$E_g$(Ba0.4Sr0.6Nb2O6) = 3.35 eV.

What is the band gap of NbP? It has none, as it is a metal.

Ba3LaNb3O12 has a band gap of 4.07 eV.

NbTe4 is a metallic conductor, and has no band gap.

KCa2Nb3O10 possesses a band gap of 3.5 eV.

The conduction band of CuNb3O8 lies 1.3 eV above its valence band.